Na2Ga2GeS6
Bandgap: 3.29 eV

La2CuSbS5
Bandgap: 2.06 eV

CoC2(SN)2
Bandgap: 3.2 eV

Dy4GaSbS9
Bandgap: 2.58 eV

Cs(SbS2)2
Bandgap: 2.05 eV

GeS0.79Se0.21
Bandgap: 1.49 eV